cadmium thiochromite
Bandgap: 1.6 eV

strontium chromate (SrCrO₄)
Bandgap: 2.44 eV

chromium disilicide (CrSi₂)
Bandgap: 0.35 eV

Cr₂Ge₂Te₆
Bandgap: 0.6 eV

cesium bismuth bromide (Cs₃Bi₂Br₉)
Bandgap: 2.54 eV

CsPbBr1.8Cl1.2
Bandgap: 2.53 eV

cesium hexabromotitanate (Cs₂TiBr₆)
Bandgap: 1.8 eV

CsCu₅Se₃
Bandgap: 1.4 eV

caesium magnesium chloride
Bandgap: 8.5 eV

tricesium bismuthide
Bandgap: 0.5 eV